{"formula": "LaScO3 (Pnma, powder, 295 K): ScO6 octahedral tilt angle, (180° - mean Sc-O-Sc angle)/2, with all the La replaced by Y (up from 15.5° in LaScO3)", "source": "measured", "value [degrees]": 20.4}
{"formula": "Bi2Se3 (C2/m, powder): Monoclinic angle beta of C2/m beta-Bi2Se3 under a pressure of 13.5 GPa at room temperature (cell with a = 14.007, b = 3.829, c = 8.471 A)", "source": "measured", "value [degrees]": 88.31}
{"formula": "BiI (C2/m, 300 K): Monoclinic angle of alpha-Bi4I4 (C2/m, two layers per cell) at 300 K; it becomes 107.96 deg in beta-Bi4I4 (C2/m, one layer per cell) at 310 K", "source": "measured", "value [degrees]": 92.93}
{"formula": "Sb2Te (P-3m1, powder): Cell angle beta of Sb2Te-type Sb70Te30 with 2.5 at.% Sn, up from 90 degrees without Sn, as the dopant slightly shears the trigonal cell (refined in C2/m)", "source": "measured", "value [degrees]": 90.08}